| Compound | Energy gap (eV) |
|---|---|
| Cu0.665Ga0.635Ge0.36S2 | 2.28 |
| SrLaCuS3 | 1.86 |